Band gap
- CdP4: 1.0 eV
- CdS (wurtzite): 2.42 eV
- Cd0.9482Zn0.0518Te: 1.54 eV
- CeRhSn2: 0 eV
- CeClO: 3.05 eV
- CeIr3B2: 0 eV
- CaCe2S4: 2.15 eV
- CeTi2O6: 2.7 eV
- CeRu2Si2: 0 eV
- CeC2: 0 eV